P3Pd7 has a band gap of 0 eV. It is a metal.

PdS2's band gap is about 0.7 eV.

For UPd2Si2, the band gap is zero.

CePd2Al has a band gap of 0 eV. It is a metal.

The band gap of BiPd2 is 0 eV, as it is metallic.

Y3Pd is a metallic conductor, and has no band gap.

SrPd3O4 has a 0.22 eV band gap.

Bi2Pd(SeO3)4 is a semiconductor whose band gap is 2.06 eV.

Pd2Se is a metal, with no band gap.

La3Pd4Ge4 is a metal, with no band gap.